{"formula": "Na2Ca0.004SO4 (Fddd, 298 K)", "source": "lab-measured", "unit cell": "c = 12.31 Å"}
{"formula": "BaP3 (P21/c)", "source": "lab-measured", "unit cell": "a = 6.49 Å, b = 7.71 Å, c = 8.17 Å"}
{"formula": "CaCO3 (Pnma)", "source": "lab-measured", "unit cell": "a = 5.74 Å, b = 4.96 Å, c = 7.97 Å, 11.3 Å³ per atom"}
{"formula": "Dy4Si3S12 (P21/c, 293 K)", "source": "lab-measured", "unit cell": "22.5 Å³ per atom"}
{"formula": "CuFeInSe3 (P-42c)", "source": "lab-measured", "unit cell": "a = 5.78 Å, c = 11.6 Å"}
{"formula": "CaH18C4O8Cl2 (C2/c, 293 K)", "source": "lab-measured", "unit cell": "9.5 Å³ per atom"}
{"formula": "Al4C3 (R-3m, powder)", "source": "lab-measured", "unit cell": "a = 3.34 Å, c = 25 Å"}
{"formula": "Bi2GdO4Cl (P4/mmm, powder)", "source": "lab-measured", "unit cell": "a = 3.88 Å, c = 8.92 Å"}
{"formula": "KCdCO3F (P-6m2, 293 K)", "source": "lab-measured", "unit cell": "a = 5.13 Å, c = 4.43 Å, 14.4 Å³ per atom"}
{"formula": "Mn2GeO4 (Pnma, powder, olivine, Pnma setting, 300 K)", "source": "lab-measured", "unit cell": "a = 10.72 Å, b = 6.3 Å, c = 5.06 Å"}
{"formula": "Hf0.76Al0.24N1.15 (Fm-3m)", "source": "lab-measured", "unit cell": "a = 4.48 Å"}
{"formula": "Be3Al2Si6O18 (P6/mcc)", "source": "lab-measured", "unit cell": "a = 9.21 Å, c = 9.19 Å, 11.6 Å³ per atom"}
{"formula": "Cd3P2 (P42/nmc)", "source": "lab-measured", "unit cell": "a = 8.75 Å, c = 12.27 Å"}
{"formula": "ErSeClO3 (Pnma)", "source": "lab-measured", "unit cell": "b = 6.92 Å"}
{"formula": "KCr2PbF9 (Pnma, 293 K)", "source": "lab-measured", "unit cell": "a = 9.81 Å, b = 5.41 Å, c = 13.93 Å, 14.2 Å³ per atom"}
{"formula": "Li0.975Na0.025NiO2 (C2/m, 100 K)", "source": "lab-measured", "unit cell": "a = 5 Å, b = 2.86 Å, c = 5.03 Å"}
{"formula": "BaCaFe4O8 (P-31m)", "source": "lab-measured", "unit cell": "a = 5.41 Å, c = 7.7 Å, 13.9 Å³ per atom"}
{"formula": "Ce3InFeS7 (P63, 173 K)", "source": "lab-measured", "unit cell": "a = 10.03 Å, c = 6.27 Å, 22.8 Å³ per atom"}
{"formula": "LuFe4Cu3O12 (Im-3, 300 K)", "source": "lab-measured", "unit cell": "a = 7.3 Å, 9.7 Å³ per atom"}
{"formula": "CeAl (Cmcm, powder)", "source": "lab-measured", "unit cell": "a = 9.29 Å, b = 7.68 Å, c = 5.74 Å"}
{"formula": "AsC2S3NF8 (P-1, 173 K)", "source": "lab-measured", "unit cell": "14.6 Å³ per atom"}
{"formula": "C5H6O7Y (P-1, 295 K)", "source": "lab-measured", "unit cell": "10.0 Å³ per atom"}
{"formula": "InSb (Immm)", "source": "lab-measured", "unit cell": "c = 5.82 Å"}
{"formula": "Sr2Cu2NiS2O2 (I4/mmm)", "source": "lab-measured", "unit cell": "a = 3.92 Å, c = 18.12 Å, 15.5 Å³ per atom"}